Some typical values of the band gap are 1.8 eV for Tl₃SbS₃, 0 eV for LaRu₄Sb₁₂, 2.95 eV for Cs3Sb0.26Bi1.74Cl9 and 1.5 eV for Ca6As1.01Sb0.99N2.